Some typical values of the gap are 0 eV for VC, 0.3 eV for GeV₄S₈ (F-43m), 2.59 eV for Ca₅Mg₄(VO₄)₆, 0 eV for VN, 0 eV for Ga₅V₂ and 1.6 eV for VMoO₅.